For Sr₂Mg(BO₃)₂, the bandgap is 7.21 eV. Y₂Ti₂O₅S₂ is a semiconductor whose bandgap is approximately 1.9 eV.